BiSI is characterized by a band gap of around 1.63 eV.

CsYbZnS₃ is a semiconductor. Its band gap is 2.61 eV.

Take the band gap of Cu2CdGeS3.2Se0.8 to be 1.88 eV.

CdGaInS₄ exhibits a band gap of 2.58 eV.